Ti0.25Zr0.75 is a metallic conductor, and has no band gap.

Ti0.995Cu0.005O2 is a wide-gap material whose band gap is around 3.17 eV.

The band gap of Gd₂TiZnO₆ is around 3.8 eV.

What is the band gap of TiBe₂? It has none, as it is a metal.